| Material | E_g (eV) |
|---|---|
| Cu0.68Ag0.3InTe2 | 0.9 |
| Cu2Tl2SnS4 | 1.4 |
| Cu2I2Se6 | 1.95 |
| NaZrCuS3 | 1.4 |
| La2CuSbS5 | 2.06 |
| CuCr2Se4 | 0 |
| CuSnCrS4 | 0.9 |
| CuTe2I | 1.2 |
| CuTa2O6 | 2.4 |
| CuRh2S4 | 0 |